The energy gap of YbNi₂B₂C is 0 eV, as it is metallic.

AgH₃C₄IN's energy gap is approximately 2.92 eV.

CaC₆ is a metallic conductor, and has no energy gap.

What is the energy gap of C₆Li? It has none, as it is a metal.